Eg(CsZnLaTe3) = 2.12 eV.

What is the gap of LaMg3? It has none, as it is a metal.

LaCl3 has a 7.0 eV gap.

It takes approximately 0.4 eV to lift an electron across the gap of LaZn3P3.